CaMnGe2O6 has a band gap of 3.44 eV. The band gap is 1.66 eV in Cd0.95Mn0.05Te, against 0.9 eV in BiMnO3. Mn2CoGa is metallic, so its band gap is 0 eV. MnAs3H4S6N ($E_g$ = 2.08 eV) is a semiconductor. What is the band gap of MnAs? It has none, as it is a metal.